{"formula": "YB5.9 (Pm-3m)", "source": "measured", "unit cell": "a = 4.1 Å"}
{"formula": "V2Zn3O8 (Cmce, powder)", "source": "measured", "unit cell": "a = 6.114 Å, b = 11.53 Å, c = 8.301 Å"}
{"formula": "TmOs2Si2 (I4/mmm)", "source": "measured", "unit cell": "c = 9.621 Å"}
{"formula": "RbAuS2O8 (P-1)", "source": "measured", "unit cell": "14.54 Å³ per atom"}
{"formula": "NaLi3GeO4 (I41/a, 293 K)", "source": "measured", "unit cell": "a = 11.07 Å, c = 12.808 Å, 10.90 Å³ per atom"}
{"formula": "YPaO4 (Fm-3m)", "source": "measured", "unit cell": "a = 5.361 Å"}
{"formula": "Ca2Fe2Si5HO15 (P-1)", "source": "measured", "unit cell": "11.68 Å³ per atom"}
{"formula": "BN (P63/mmc, powder, hexagonal layered, AA' stacking, 300 K)", "source": "measured", "unit cell": "a = 2.507 Å, c = 6.671 Å"}